compound	elastic constant C12 (measured) [GPa]
CdS (P63mc)	54
AlPO4 (P3121)	9
Bi12SiO20 (I23, 295 K)	28
Mo5SiB2 (I4/mcm)	166
ZnF2 (P42/mnm)	91.8
InSb (F-43m, 300 K)	36.5
CeRhIn5 (P4/mmm, tetragonal HoCoGa5 type, 300 K)	45.8
SrCl2 (Fm-3m, 195 K)	17.3
Al2FeO4 (Fd-3m)	182.5
V (Im-3m, 298 K)	120
Y3Fe5O12 (Ia-3d, 298 K)	110.6
MgCO3 (R-3c)	75.6
Fe0.31Ni0.69 (Fm-3m)	146
W (Im-3m, 300 K)	204.4
HgSe (F-43m, 0 K)	51.05
LiTaO3 (R3c, at constant electric field, at about 296 K, from ultrasonic velocities, on a single crystal)	46.5